CsCdDySe₃ is a semiconductor whose bandgap is 2.57 eV. For CsEuCl₃, $E_g$ = 2.91 eV. CsZn0.25W1.75O6 possesses a bandgap of 3.5 eV. CsInSe₂ exhibits a bandgap of 2.81 eV. The bandgap in CsZnAgS₂ amounts to about 2.12 eV. The bandgap of CsTaN₂ is 2.2 eV.